Measured properties

compound, source, value [K]
"EuGa4 (I4/mmm): Néel temperature (antiferromagnetic order of Eu) with 50% of the Ga in EuGa4 replaced by Al, as site-ordered EuGa2Al2", measured, 19
"CrTe (P63/mmc, nanostructure, 3 nm): Ferromagnetic Curie temperature of freestanding (0001) CrTe nanosheets mostly 2-4 nm thick; the bulk crystal gave about 343 K by the same method", measured, 350
"Ca2CoSi2O7 (P-421m): Néel temperature, below which the Co spins order antiferromagnetically (nearly collinear, spins in the ab plane, propagation vector zero)", measured, 6
"Na2IrO3 (C2/m, polycrystal): Antiferromagnetic ordering (Neel) temperature of undoped Na2IrO3 (x = 0), the reference for a sample with 20% of the Ir replaced by Ru, where it falls to 6 K", measured, 14.7
"Mn2AlB2 (Cmmm): Curie temperature (lower of two steps, into the ferromagnetic phase) with 69% of the Mn replaced by Fe", measured, 150
"CuGeO3 (Pmma): Neel temperature (long-range antiferromagnetic order, coexisting with spin-Peierls dimerization) of CuGeO3 with 2% of the Cu replaced by Mg", measured, 2.5
CoSn (P6/mmm): Néel temperature of A-type antiferromagnetic order (moments along c) when 55% of the Co in CoSn is replaced by Fe; pure CoSn does not order, measured, 140
"V2O3 (R-3c, film, 70 nm, (012) face): Approximate onset temperature of antiferromagnetic order (first-order transition from the paramagnetic corundum phase to the monoclinic phase) in a 70 nm (012) V2O3 film on sapphire; about the same as in a 300 nm film", measured, 175
"Sr2LiCoN2 (P42/mnm): Weiss temperature from a Curie-Weiss fit above about 75 K, with the field perpendicular to c (positive means net ferromagnetic coupling between the Co moments)", measured, 46
"NbRu (Pm-3m, polycrystal): Peak temperature of the reverse martensitic transformation of NbRu from tetragonal P4/mmm back to cubic CsCl type, on heating at 1 K/min; a transition temperature, not an enthalpy", measured, 1171
"Ni2GeO4 (Fd-3m): Lower Néel temperature TN2, below which the Ni spins of the triangular (111) planes join those of the kagome planes in the k = (1/2,1/2,1/2) antiferromagnetic order", measured, 11.4
"CrAsRh (P-62m): Curie-Weiss temperature of paramagnetic CrRhAs with the field along c, a measure of the net Cr-Cr exchange and not an ordering temperature; negative means antiferromagnetic coupling dominates", measured, -733
TiAu (Pm-3m): Austenite start temperature As of equiatomic TiAu: the orthorhombic Pmma (B19) phase begins to revert to the CsCl-type (B2) phase on heating, measured, 892
GeTe (R3m): Approximate temperature of the weakly first-order transition from paraelectric cubic rocksalt GeTe to the ferroelectric rhombohedral (R3m) phase on cooling at ambient pressure, measured, 620
"NbB2 (P6/mmm, polycrystal): Superconducting transition temperature (resistive onset) of splat-quenched NbB2 with 75% of the Nb replaced by Mo", measured, 10.45
"Ta2NiO6 (P42/mnm, powder): Exchange constant J/kB between neighbouring Ni spins (S = 1) along the <110> Ni-O-O-Ni chains of NiTa2O6, for a pair energy of -J Si·Sj; negative means antiparallel spins are lower in energy", measured, -18.92
Na (Im-3m): Temperature at which the hcp fraction of low-temperature Na martensite reverts to bcc on heating at ambient pressure (middle of the 50 to 80 K range seen in experiments), measured, 65
"Ca3MnCoO6 (R-3c): Onset temperature of up-up-down-down antiferromagnetic chain order, at which electric polarization also appears, with 4% of the Mn replaced by Co (Ca3Co1.04Mn0.96O6)", measured, 16.5
"BaTiO3 (Amm2, powder): Temperature of the transition from the orthorhombic ferroelectric to the tetragonal ferroelectric phase, on heating, of BaTiO3 with 5% of the Ba replaced by Pb; Pb lowers it from the 291 K measured for undoped BaTiO3 in the same work", measured, 252
"Er(MnSi)2 (I4/mmm): Néel temperature (antiferromagnetic order) of La-free ErMn2Si2, the unchanged end of the La1-xErxMn2Si2 series; it falls to 317 K when 60% of the Er is replaced by La", measured, 531
"Tl(FeSe)2 (I4/mmm): Curie temperature (mainly ferromagnetic order, easy axis c) of TlCu1.84Fe0.16Se2, where Cu replaces 92% of the Fe", measured, 65
"NbSe2 (P63/mmc): Superconducting transition temperature of sulfur-free 2H-NbSe2 (about 150 ppm Fe), the reference crystal of an NbSe2-xSx series", measured, 7.2
"SiO2 (P3221): Temperature of the displacive alpha-to-beta quartz transition with 24% of the Si replaced by Ge: about 1300 +/- 50 K, raised from 846 +/- 1 K in pure quartz", measured, 1300
"K2SnCl6 (Fm-3m, powder): Temperature of the structural transition of K2SnCl6 from cubic Fm-3m (above) to tetragonal P4/mnc (below)", measured, 262